La2Mo3O12 possesses a gap of 3.6 eV.

Another example is LaMg0.6667Ta0.3333O3, with a gap of approximately 4.6 eV.

La2C3 is a metal, with no gap.

Take the gap of LaSbSe2O to be 1.0 eV.

How wide is the gap in La2PbSe4? It's about 1.26 eV.

La3Se4 is a metal (E_g = 0 eV).

For LaPb3, the gap is zero.

The gap of LaNi5 is 0 eV, as it is metallic.

E_g(La2TiZnO6) = 3.9 eV.

Another example is La3Ge2S8I, with a gap of around 3.1 eV.